Measured properties

formula & method & linear thermal expansion coefficient [10⁻⁶/K] \\
\hline
C6H14N4O6 (Pnma, along c, 295 K) & experiment & 29 \\
YCrO3 (Pnma, ceramic, orthorhombic perovskite (GdFeO3 type), (Pnma setting, along c, 300 to 900 K) & experiment & 7.9 \\
Pt (Fm-3m, 300 K) & experiment & 9.2 \\
MgGeO3 (R-3, powder, 333 K) & experiment & 7.8 \\
Y0.778Lu0.219Yb0.003VO4 (I41/amd, in the basal plane, 300 to 777 K) & experiment & 1.7 \\
Ir0.75Rh0.25 (Fm-3m, 295 to 403 K) & experiment & 7.6 \\
V5SiB2 (I4/mcm, polycrystal, along c, 298 to 1273 K) & experiment & 8.3 \\
Cd (P63/mmc, polycrystal, 298 K) & experiment & 31 \\